How wide is the band gap in Hg5In2Te8? It's around 0.7 eV.

For CaHg5, the band gap is zero.

Hg3Se2Cl2 is a wide-gap material. Its band gap is 3.2 eV.

How wide is the band gap in KHgSb? It's approximately 0.2 eV.

The valence and conduction bands of HgGa2S4 are separated by approximately 2.84 eV.

What is the band gap of ZnHg3S2Cl4? It is 2.65 eV.